E_g(thallium(I) sulfide) = 1.2 eV.

Consider thallium gallium diselenide (TlGaSe2), which has a bandgap of 1.93 eV.

Take the bandgap of CdTl2Se4 to be 0.84 eV.

Thallium antimony disulfide is a semiconductor. Its bandgap is 1.56 eV.

E_g(Tl3SbS3) = 1.8 eV.

The bandgap is 2.5 eV in CsTl0.9Cl3, against 0.17 eV in Tl2GeTe5.

TlInGe2Se6 is characterized by a bandgap of 2.38 eV.

The conduction band of Li2TiTeO6 lies 3.67 eV above its valence band.

Ti2InN is a metal, with no bandgap.